Ag2ZnSiS4 (E_g = 3.28 eV) is a wide-gap material.

KAgPSe3 is a semiconductor whose band gap is approximately 2.39 eV.